HfZn2 is a metal (Eg = 0 eV).

The valence and conduction bands of Cd0.9716Zn0.0284Te are separated by approximately 1.53 eV.

Zinc(II) sulfide (ZnS) has a wider energy gap (3.67 eV) than Li2ZnSnSe4 (2.0 eV).

Consider K2Zn3S4, which has an energy gap of 3.7 eV.

Zinc iodide is a wide-gap material. Its energy gap is 4.75 eV.

Another example is Cd0.908Zn0.092Te, with an energy gap of about 1.56 eV.

Eg(lithium zinc arsenide) = 1.51 eV.

ZnPS3 is characterized by an energy gap of approximately 3.4 eV.

It takes around 2.7 eV to lift an electron across the energy gap of zinc disulfide (ZnS2).